| Compound | Bandgap (eV) |
|---|---|
| VAl3 | 0 |
| LiAlSe2 | 3.6 |
| CuAlBrCl3 | 4.39 |
| ZnAl2Se4 | 3.5 |
| Zr4Al3 | 0 |
| UAl3Ni2 | 0 |
| ThAl3 | 0 |
| AlP | 2.45 |
| AlMo3 | 0 |
| ZnAl2S4 | 3.42 |